Some typical values of the band-gap energy are 3.1 eV for Cs4GeP4S12, 3.73 eV for SrGe2O3S2, 2.78 eV for Ba2Sb2O2S3, 2.89 eV for NaInS1.5Se0.5, 0 eV for trinickel disulfide, 2.01 eV for SnS1.88Se0.12, 1.6 eV for LaTmS3, 3.45 eV for Li2In2GeS6, 4.2 eV for MnC2(SN)2 and 1.5 eV for Cu3LuS3.